CuSe₂Cl and Li₂CdSnSe₄ have bandgaps of 1.45 and 2.2 eV, respectively.